Measured properties

In the laboratory, CaWO4 (I41/a, at 1600 nm, in the basal plane) shows a refractive index of 1.8835.

According to lab measurements, Al0.419Ga0.581N (P63mc, at 632.8 nm, wurtzite (hexagonal), along c) has a refractive index of 2.279.

In the laboratory, RbClO4 (Pnma, powder, at 589 nm, middle principal value) shows a refractive index of 1.47.

In the laboratory, CsBr (Pm-3m, at 589.3 nm) shows a refractive index of 1.6984.

According to lab measurements, ZnN2H6Cl2 (Imma, powder, at 589 nm, least principal value) has a refractive index of 1.598.

In the laboratory, Rb2PtF6 (P-3m1, powder, at 589 nm, in the basal plane) shows a refractive index of 1.542.

In the laboratory, GaSe (P-6m2, at 630 nm, in the basal plane) shows a refractive index of 2.993.

According to lab measurements, ThSiO4 (I41/amd, at 589 nm, along c) has a refractive index of 1.888.

In the laboratory, AlPO4 (P3121, at 589 nm, along c) shows a refractive index of 1.532.

According to lab measurements, Mn2SiO4 (Pnma, at 589 nm, middle principal value) has a refractive index of 1.8038.

According to lab measurements, FeWO4 (P2/c, at 671 nm, middle principal value) has a refractive index of 2.4.

In the laboratory, MgTiO3 (R-3, film, in the basal plane) shows a refractive index of 2.305.

In the laboratory, NaTi2BiO6 (R3c) shows a refractive index of 2.321.

In the laboratory, K2PtF6 (P-3m1, powder, at 589 nm, in the basal plane) shows a refractive index of 1.528.

According to lab measurements, ZnSb (Pbca, along a) has a refractive index of 4.51.

According to lab measurements, SrLaAlO4 (I4/mmm, at 488 nm, along c) has a refractive index of 1.996.